CuB2O4 is a wide-gap material. Its bandgap is 4.0 eV.

The bandgap of KPb2C2O6F is 3.9 eV.

With a bandgap of 0.88 eV, NbO2 is a semiconductor.

Take the bandgap of Ca2GeGa2S6O to be around 3.15 eV.

The bandgap of Ca4Bi6O13 is 2.82 eV.

Another example is NaYbO2, with a bandgap of about 4.5 eV.

Take the bandgap of Lu0.5Er0.5VO4 to be 3.68 eV.

Eg(V6O13) = 0.12 eV.

The bandgap in CeO2 amounts to around 3.2 eV.

It takes approximately 5.5 eV to lift an electron across the bandgap of Lu2O3.